Hg₂Cl₂
Gap: 3.5 eV

CsSnCl1.5Br1.5
Gap: 2.26 eV

Cd₂P₃Cl
Gap: 1.87 eV

Cs2SnCl2.97Br3.03
Gap: 3.59 eV

CsEuCl₃
Gap: 2.91 eV

CsPb2Cl0.93Br4.07
Gap: 3.88 eV

Cs2SnCl5.77Br0.23
Gap: 4.63 eV

Re₆Se₈Cl₂
Gap: 1.58 eV

Cs₂NaInCl₆
Gap: 4.9 eV

UCoSn
Gap: 0 eV